| composition | value [at.% Ge], measured |
|---|---|
| Si (Ia-3, polycrystal): Phase-stability limit: highest Ge content at which Si-Ge alloys melted at 12-17 GPa are recovered at ambient pressure in the metastable BC8 (Ia-3) structure; more Ge-rich crystals are recovered as tetragonal ST12 instead | 77 |